- Sr (Fm-3m): transverse speed of sound (measured) 1.45 km/s
- Al (Fm-3m, fcc): transverse speed of sound (measured) 3.146 km/s
- Zr (P6/mmm, polycrystal): transverse speed of sound (measured) 2.616 km/s
- Ti2AlC0.5N0.5 (P63/mmc, 99.5% dense): transverse speed of sound (measured) 5.407 km/s
- MgO (Fm-3m, polycrystal, 99.95% dense, 295 K): transverse speed of sound (measured) 5.968 km/s
- Te (P3221, polycrystal, 98% dense): transverse speed of sound (measured) 1.41 km/s
- Fe2SiO4 (Pnma, 295 K): transverse speed of sound (measured) 3.402 km/s
- TiCoSb (F-43m, ceramic, half-Heusler): transverse speed of sound (measured) 3.23 km/s
- Cu3SbSe4 (I-42m, polycrystal, 96.6% dense, 295 K): transverse speed of sound (measured) 2.012 km/s
- Mg2SiO4 (Fd-3m, polycrystal): transverse speed of sound (measured) 5.78 km/s
- GaN (P63mc): transverse speed of sound (measured) 4.444 km/s
- RbCl (Fm-3m): transverse speed of sound (measured) 1.658 km/s